compound & method & magnetic order \\
\hline
Dy6Mn23 (Fm-3m, from the saturation moment) & experiment & ferrimagnetic \\
FeBO3 (R-3c, canted, with weak ferromagnetism) & experiment & antiferromagnetic \\
CsMnC3S3N3 (P21/c, in a noncoplanar pattern) & experiment & antiferromagnetic \\
MnGaPt (P63/mmc, canted, with a spin-density wave) & experiment & ferromagnetic \\
TmAgSn (P-62m, at 1.72 K, by SQUID magnetometry, on a polycrystal) & experiment & antiferromagnetic \\
YFeO3 (Pnma, powder, orthorhombic perovskite, 300 K) & experiment & antiferromagnetic \\
CaV2(PO5)2 (Fdd2, down to 0.4 K, from specific heat in varied fields, on a polycrystal) & experiment & antiferromagnetic \\
MnVCuO4 (Cmcm, of the Mn moments, by magnetic susceptibility and heat capacity, at low temperature, for Mn) & experiment & antiferromagnetic \\